Li₂NiSn₃S₈ and Li₂MgSnSe₄ have bandgaps of 1.35 and 2.62 eV, respectively.